| Material | E_g (eV) |
|---|---|
| Ge2SeS | 1.28 |
| HfS0.51Se1.49 | 1.35 |
| SnS1.76Se0.24 | 1.95 |
| cadmium selenide | 1.74 |
| CsAgSe4 | 1.63 |
| ZnCd2Se3 | 1.99 |
| In2Se3 (R3m) | 1.35 |
| KPbBiSe3 | 0.58 |
| LaSbSe2O | 1.0 |
| mercury chromium selenide | 0.84 |